composition, source, unit cell
CsFe2Sb2 (I4/mmm), lab-measured, "a = 4.07 Å, c = 14.84 Å, 24.6 Å³ per atom"
"Eu2SiN3 (Cmce, 200 K)", lab-measured, "a = 5.42 Å, b = 10.61 Å, c = 11.63 Å, 13.9 Å³ per atom"
"ZnGa2Te4 (I-42m, 295 K)", lab-measured, "a = 5.92 Å, c = 11.81 Å"
"NaRu2O4 (P21/c, monoclinic dimerized low-temperature phase, P1121/a, 300 K)", lab-measured, "b = 5.63 Å, c = 11.15 Å"
PrAgZnAs2 (P-3m1), lab-measured, "a = 4.28 Å, c = 6.91 Å"
"Co1.2Fe2.8N (Pm-3m, film, 25 nm, in the basal plane)", lab-measured, a = 3.77 Å
Cs3As11 (C2/c), lab-measured, 34.8 Å³ per atom
"BaFe2As0.8P1.2 (I4/mmm, 300 K)", lab-measured, "a = 3.89 Å, c = 12.67 Å"